Measured properties

| formula | unit cell, experimental |
|---|---|
| PrVO3 (Pnma, orthorhombic distorted perovskite, Pbnm setting, 300 K) | a = 5.487 Å, b = 5.564 Å, c = 7.779 Å |
| C5H6NO2 (P-1, 294 K) | 9.23 Å³ per atom |
| C6H6O4N2S (P21/c, 294 K) | 10.91 Å³ per atom |
| Nd2TeO2 (I4/mmm) | a = 4.031 Å, c = 12.771 Å, 20.75 Å³ per atom |
| VCl2 (P-3m1) | a = 3.6 Å |
| Eu2MgH6 (P-3m1, powder) | a = 5.506 Å, c = 4.101 Å |
| KCaBe2B2O6F (P-31c, 293 K) | a = 4.705 Å, c = 14.554 Å, 10.73 Å³ per atom |
| PrMg2Cu9 (P63/mmc, powder, hexagonal, ordered CeNi3-derived, 300 K) | a = 5.04 Å, c = 16.26 Å |